The forbidden gap in Mn0.47Zn0.53SiN2 amounts to about 3.8 eV. Na2ZnSnS4 has a 3.1 eV forbidden gap. The valence and conduction bands of BaSrZnWO6 are separated by 3.5 eV. Zn2NF is a semiconductor with a forbidden gap of 2.8 eV.